Laboratory data

[experimental] TiS3 (P21/m): Decrease in the Kelvin-probe work function (which the authors call electron affinity) when 8% of the S in TiS3 is replaced by Se, from 4.75 eV in TiS3 to 4.56 eV in TiS2.76Se0.24; positive means lower in the alloy. Measured on exfoliated flakes about 25 nm thick whose surfaces are not stated to be vacuum-clean: value = 0.19 eV
[experimental] Li2MnO3 (C2/m, powder): Activation energy for short-range Li+ jumps in nearly stoichiometric Li2MnO3, from muon spin relaxation; a migration barrier, which the quoting paper assigns to hops of single Li vacancies, not a vacancy formation energy: value = 0.156 eV
[experimental] SiC (R3m, 15-layer polytype, 4 K): Photon energy of the V4 zero-phonon luminescence line of the negatively charged silicon vacancy centre in 15R-SiC (an internal transition of the defect; one of several inequivalent Si sites, site not assigned): value = 1.352 eV
[experimental] Ga2O3 (C2/m, nanostructure): Photon energy of the extra ultraviolet cathodoluminescence band that appears when beta-Ga2O3 is doped with F on O sites (F amount not quantified). It lies above the host's self-trapped-hole band at 3.40 eV and is assigned to recombination between shallow F donors and deep acceptors; it is not the band gap: value = 3.64 eV
[experimental] GaN (P63mc, film, 77 K): Near-band-edge photoluminescence peak at 77 K of Si-doped GaN with 2.9e20 electrons per cm3, up from 3.50 eV at 4.2e19 cm-3. The emission comes from a filled conduction band, so it is not the fundamental gap: value = 3.53 eV
[experimental] Al2GaN3 (P63mc, film, 300 K): Photon energy (approximate) of the room-temperature luminescence peak assigned to an electron falling from the triply positive nitrogen vacancy to a neutral Mg acceptor in Mg-doped Al0.7Ga0.3N. It is an optical transition energy, not a formation energy: value = 4.2 eV
[experimental] InP (F-43m): Height above the valence-band maximum of the Co2+/Co3+ acceptor level of dilute Co on the In site in InP: value = 0.24 eV
[experimental] LaPO4 (P21/c, polycrystal): Activation energy of proton (H interstitial) conduction in LaPO4 with 2% Sr on La, from the Arrhenius slope of the conductivity at 500-600 °C in a humid atmosphere; a barrier to transport, not a formation energy: value = 0.86 eV
[experimental] InN (P63mc, film): Height above the valence-band maximum (positive = above; ±0.10 eV) at which the surface Fermi level of wurtzite InN stops rising under heavy Si donor doping (Hall electron density up to 6.6e20 cm^-3). It lies inside the conduction band and is read as the branch-point energy; it is not a Si donor level or a band gap: value = 1.83 eV
[experimental] GaSe (P63/mmc, 21 K): Direct band gap at 21 K of GaSe implanted with 1e14 Ge ions per cm2, not annealed; the unimplanted crystal gave 2.12 eV at 32 K: value = 2.121 eV
[experimental] GaSe (P63/mmc, 295 K): Level attributed to the second charge state of the Ga vacancy, from a sub-gap optical absorption band, measured upward from the valence band maximum, in electron-irradiated GaSe at 295 K: value = 0.61 eV
[experimental] RbBr (Fm-3m): Activation energy for the association of O2-/anion-vacancy dipoles into O2- pair centres on annealing oxygen-doped RbBr (a kinetic barrier, positive; not a binding energy): value = 0.79 eV
[experimental] HfN (Fm-3m): Activation energy of nitrogen diffusion in nitrogen-deficient rock-salt HfN(1-x), attributed to migration through octahedral N vacancies; positive barrier, from anneals at 1160-1800 C in 1-30 bar N2. It is a diffusion activation energy, not a vacancy formation energy: value = 2.7 eV
[experimental] AgCl (Fm-3m): Association (binding) enthalpy of a substitutional Mn2+ ion with a silver vacancy in dilute Mn-doped AgCl; positive means the pair is bound; uncertainty 0.01 eV: value = 0.25 eV
[experimental] EuO (Fm-3m): Photon energy of the higher of two sub-gap infrared absorption peaks of Eu-rich EuO, associated with O vacancies (which transition causes it is disputed): value = 0.66 eV
[experimental] SiO2 (P3121): Photon energy at which optical absorption starts in alpha-quartz with Ge impurity on Si sites (amount not stated), down from 8.5 eV in the pure crystal: value = 7.4 eV
[experimental] WS2 (R3m, nanostructure, 1 layer): Height above the valence band maximum of the in-gap state of an isolated, negatively charged V atom on a W site in monolayer WS2 (positive means inside the gap; the undoped monolayer's tunnelling gap is about 2.5 eV): value = 0.35 eV
[experimental] MgCl2 (R-3m): Photon energy of the optical absorption band of the trapped-electron centre in γ-irradiated MgCl2, taken to be the F centre (a Cl vacancy holding one electron); an optical transition, not a formation energy: value = 3.35 eV
[experimental] CdTe (F-43m, 5 K): Photon energy of the near-band-edge iodine-donor radiative recombination at 5 K in CdTe doped with iodine to about 1e17 electrons per cm3 (an absolute energy, not a shift; it lies below the band gap by the donor's ionisation energy): value = 1.593 eV